Table 6. Band gap of some solids
Material	$E_g$ (eV)
Rb₃Bi₂Br₉	2.62
caesium bismuthide	0.5
BiPO₄ (P21/c)	3.85
Tl₃Bi₃(PS₄)₄	1.88
bismuth tellurium bromide (BiTeBr)	0.62
Bi₂K	0
Bi₅O₇I	2.59
BiNi	0
Bi₂Ga₄O₉	2.75
Au₂Bi	0